| Crystal | $E_g$ (eV) |
|---|---|
| Cs2Mo12Se14 | 0 |
| Cs2TiAg2S4 | 2.44 |
| CsCdCl3 | 4.75 |
| Cs3Bi2Br6.75Cl2.25 | 2.67 |
| Cs2HgSe2 | 2.9 |
| Cs3Bi2Cl9 | 3.28 |
| Cs2Ga2S5 | 2.91 |
| CsMgCl3 | 8.5 |
| Cs2SnI3Br3 | 1.43 |
| CsPbBr0.6Cl2.4 | 2.79 |